Ba0.928Ca0.072Si2 is a semiconductor whose bandgap is 1.17 eV.

BaSiN2 is a wide-gap material. Its bandgap is around 4.1 eV.